Band gap
- CuN3: 4.17 eV
- Li3N: 2.2 eV
- CaMg2N2: 3.2 eV
- UN: 0 eV
- CuSCN: 3.5 eV
- SrLiAl3N4: 4.7 eV
- Zn0.9Ge0.9Ga0.2N2: 3.05 eV
- CeN: 0 eV
- MnZn(GeN2)2: 2.6 eV
- Ba3N: 0 eV